Band-gap energy
- Sc3NiC4: 0 eV
- Cs2Ga2Se5: 2.08 eV
- CuGaSSe: 2.08 eV
- Bi2TeSe2: 0.25 eV
- Tb4O4Se3: 1.38 eV
- Cd0.37Zn0.63Se: 2.23 eV
- Rb4Pb(PSe4)2: 2.22 eV
- Ge2SeS: 1.28 eV
- ZnCr2Se4: 1.28 eV
- Ga2Se0.3Te2.7: 1.15 eV